Values from experiment

By experiment, one obtains for Ga2Te2Se (F-43m, Hall, 295 K) a hole mobility of 15 cm²/(V s).